Pb2WO5 (C2/m) has a 3.9 eV band gap.

Sr2Ni0.2Zn0.8TeO6's band gap is approximately 4.05 eV.

CsNdNb2O7 is a wide-gap material. Its band gap is 3.64 eV.

With a band gap of 2.3 eV, GeFe2O4 is a semiconductor.